| Crystal | Eg (eV) |
|---|---|
| CsMg0.25W1.75O6 | 3.5 |
| Ba2CoWO6 | 2.46 |
| MoWC2 | 0 |
| Ag2WO4 | 3.21 |
| W2C | 0 |
| Be22W | 0 |